| Material | Gap (eV) |
|---|---|
| LaCd₃P₃ | 0.73 |
| ZnCd₄Te₅ | 1.64 |
| K₆CdTe₄ | 2.51 |
| Li₂CdGeS₄ | 3.15 |